Some typical values of the bandgap are 3.2 eV for AgCl, 1.81 eV for Bi4ClI3O4, 4.37 eV for Cs4PbCl6, 2.87 eV for CdSnSCl2, 2.0 eV for Sr2Cu(ClO)2 and 3.32 eV for Cs2SnI0.43Cl5.57.